HoVO4
Band gap: 3.79 eV

Bi0.5Na0.5TiO3
Band gap: 3.3 eV

TiOBr
Band gap: 1.65 eV

Al2O3 (sapphire)
Band gap: 9.0 eV

YRuO3
Band gap: 0.07 eV

Sc2O3
Band gap: 6.0 eV

HfO2
Band gap: 5.8 eV

SmTaO4
Band gap: 3.68 eV

C24H66N6O3Bi3I17
Band gap: 1.59 eV

Cu2PHO5
Band gap: 3.2 eV